K2ZnSe2 has a 3.4 eV band gap. CuBi(PSe3)2 is known to have a band gap of 1.2 eV. The conduction band of BaPd(SeO3)2 lies 2.15 eV above its valence band. How wide is the band gap in HfS1.36Se0.64? It's around 1.66 eV. HgEuGeSe4 is characterized by a band gap of approximately 1.97 eV. Eg(RbCuZrSe3) = 0.95 eV.